CsLaGeS₄ exhibits a forbidden gap of about 3.6 eV.

LaNi₉Si₄ is a metal ($E_g$ = 0 eV).

For LaRh₂, the forbidden gap is zero.

For LaRu₂P₂, the forbidden gap is zero.

La₃Se₄Cl is a semiconductor with a forbidden gap of 1.75 eV.

LaRu₂As₂ is a metal, with no forbidden gap.